Consider CuIn0.88Ga0.12Se2, which has an energy gap of about 1.02 eV.

Sr2InSbO6's energy gap is 4.2 eV.

The accepted value for the energy gap of Ga0.6In0.4Sb is 0.4 eV.

It takes 3.45 eV to lift an electron across the energy gap of Li2In2GeS6.